Bandgap
- ZnGeP2: 2.2 eV
- Cs2ZnGe3Te8: 1.07 eV
- LaIrGe3: 0 eV
- Ti0.77Ge0.23O2: 3.03 eV